Energy gap
- divanadium pentoxide (V₂O₅): 2.24 eV
- lutetium orthovanadate: 3.8 eV
- ScV0.5P0.5O4: 3.46 eV
- V₃Ni: 0 eV
- vanadium sesquioxide (V₂O₃): 0.6 eV
- zinc metavanadate: 2.09 eV
- V₃AsN: 0 eV
- manganese pyrovanadate: 1.75 eV
- V₃Pd: 0 eV
- sodium trioxovanadate(V): 3.1 eV